It takes about 0.48 eV to lift an electron across the band gap of V₂PO₅. The conduction band of ScV0.6P0.4O4 lies about 3.2 eV above its valence band.